LaNi2AsN has a band gap of 0 eV. It is a metal.

La2O3 has a band gap of about 6.0 eV.

The band gap of LaRh3 is 0 eV, as it is metallic.

LaOCuSe is a semiconductor with a band gap of approximately 2.8 eV.